The forbidden gap of Ru2Ge3 (high-temperature) is around 0.34 eV. The forbidden gap of URu4B4 is 0 eV, as it is metallic. The forbidden gap of PrRu4As12 is 0 eV, as it is metallic. Sn7Ru3 has a forbidden gap of 0 eV. It is a metal.